LaRu4P12
Band gap: 0 eV

LaOs2
Band gap: 0 eV

LaRh3B
Band gap: 0 eV

LaSbSe2O
Band gap: 1.0 eV

LaSi
Band gap: 0 eV

LaErS3
Band gap: 1.6 eV

La2TiZnO6
Band gap: 3.9 eV

La3Tl
Band gap: 0 eV

NaLa(WO4)2
Band gap: 4.07 eV

LaOs4Sb12
Band gap: 0 eV